{"formula": "PrCo2Si2 (I4/mmm, of the Pr moments, from the specific heat, for Pr)", "source": "experimental", "Néel temperature [K]": 29.7}
{"formula": "Gd2Sn2O7 (Fd-3m)", "source": "experimental", "Néel temperature [K]": 1}
{"formula": "Cs2ZrCu3F12 (P21/m)", "source": "experimental", "Néel temperature [K]": 23.5}
{"formula": "MnAu2 (I4/mmm, by magnetic susceptibility, on a polycrystal)", "source": "experimental", "Néel temperature [K]": 363}